| Crystal | $E_g$ (eV) |
|---|---|
| WC | 0 |
| KCdCO₃F | 5.11 |
| K₂HC₃N₃O₃ | 4.94 |
| MoC0.5 | 0 |